| Crystal | E_g (eV) |
|---|---|
| Ga0.6In0.4Sb | 0.4 |
| Cu0.65Ga0.615Ge0.375S2 | 2.36 |
| CuAl0.5Ga0.5Se2 | 2.21 |
| Bi₂GaNbO₇ | 2.75 |
| MnGa₄ | 0 |
| UPtGa | 0 |
| GaInP₂ | 1.9 |
| MnGa₂S₄ | 3.47 |
| Ga0.4In1.6Se3 | 2.04 |
| Ga0.878In0.122As0.113Sb0.887 | 0.58 |